| Crystal | Gap (eV) |
|---|---|
| CdTeO3 | 3.9 |
| CuInTe2 | 0.95 |
| Cu2Te | 1.04 |
| BiTeCl | 0.7 |
| Ge3Bi2Te6 | 0.24 |
| AgTe | 0.73 |
| CaTe | 4.1 |
| PbBi4Te7 | 0.2 |
| KAl0.33Te1.67O6 | 2.05 |
| K2ZnTe2 | 3.0 |